Table 4. Band gap of some solids
Material	E_g (eV)
Cu2BaSnSe2S2	1.63
CsDyZnS3	3.84
DyMo6Se8	0
Dy3GaS6	2.8
Cu3DyS3	1.6
ZnDy2S4	3.1
CeErS3	1.3
Er2S3	2.58
ErCrO3	3.28
Er(FeGe)2	0